Measured properties

composition	value (experimental) [Sn fraction of the Ti sites]
Sr3Ti2O7 (I4/mmm, polycrystal): Sn fraction x in Sr3(Ti1-xSnx)2O7 ceramics above which octahedral tilting sets in and the orthorhombic Amam phase begins to appear beside the untilted tetragonal I4/mmm phase	0.2